[experimental] Er2TeS2O13 (P-1, 298 K): unit cell = 14.1 Å³ per atom
[experimental] InAg3 (Pm-3m): unit cell = a = 4.14 Å, 17.8 Å³ per atom
[experimental] Fe0.8Co0.2As2 (Pnnm): unit cell = a = 5.28 Å, b = 5.97 Å
[experimental] Na3V5H24O26 (P-1, 223 K): unit cell = 9.7 Å³ per atom
[experimental] Ti0.971Zr0.029C (Fm-3m, rock salt): unit cell = a = 4.33 Å
[experimental] ZrSiO4 (I41/a): unit cell = a = 4.78 Å, c = 10.62 Å, 10.1 Å³ per atom
[experimental] YbZn0.8Al0.2 (Pm-3m): unit cell = a = 3.63 Å
[experimental] CuH11C4N5Cl2 (P21/c, 293 K): unit cell = 10.2 Å³ per atom